USb
Band gap: 0 eV

SbTa3
Band gap: 0 eV

Tl3SbS3
Band gap: 1.8 eV

Cs4CuSb2Cl12
Band gap: 1.0 eV

LaFe4Sb12
Band gap: 0 eV

SbO2
Band gap: 3.26 eV

CeAgSb2
Band gap: 0 eV

Cs3Bi0.4Sb1.6Br9
Band gap: 2.47 eV

PbSb
Band gap: 0 eV

Rb3Sb
Band gap: 1.0 eV